Researchers measured Cr3Ga4 (C2/m) and found that its unit cell is 14.5 Å³ per atom. Researchers measured CsBSe3 (P21/c) and found that its unit cell is a = 7.57 Å, b = 12.79 Å, c = 6.17 Å. Researchers measured ZnSnN2 (P63mc) and found that its unit cell is a = 3.39 Å, c = 5.46 Å. When MnC5O5 (C2/c) is measured, the unit cell is 16.1 Å³ per atom.